SnI2(O3F)2
Band-gap energy: 4.08 eV

Li6PS5I
Band-gap energy: 3.91 eV

copper(I) iodide (CuI)
Band-gap energy: 3.0 eV

BiI0.3Br0.7
Band-gap energy: 0.2 eV

CuTe2I
Band-gap energy: 1.2 eV

rhodium triiodide (RhI3)
Band-gap energy: 1.2 eV